Na6ZnS4 is a wide-gap material. Its gap is about 3.47 eV. Another example is ZnP2 (P41212), with a gap of around 2.21 eV.